{"formula": "CoZnO2 (Fm-3m, 300 to 900 K)", "source": "experimental", "linear thermal expansion coefficient [10⁻⁶/K]": 14.9}
{"formula": "ZrB2 (P6/mmm, powder, along c, 300 K)", "source": "experimental", "linear thermal expansion coefficient [10⁻⁶/K]": 5.9}